{"formula": "Ca0.96Na0.02Mg0.93Fe0.03Cr0.02Si2O6 (C2/c, 298 K)", "source": "lab-measured", "elastic constant C25 [GPa]": 5.9}